Some typical values of the band gap are 0 eV for NpN, 4.4 eV for CaSnO3, 2.17 eV for LaBiFe2O6 and 2.61 eV for TmV2BiO8.